Sb (R-3m, 300 K): Cubic coefficient c in ω = 149.8 - 1.8 P + c P^3 (cm-1, P in GPa) for the A1g Raman mode under hydrostatic pressure up to about 8 GPa; negative means the softening accelerates by measurement -> value -0.032 cm-1/GPa^3